Some typical values of the band-gap energy are 4.95 eV for NaH3(SeO3)2 and 1.43 eV for Cd5Te4Se.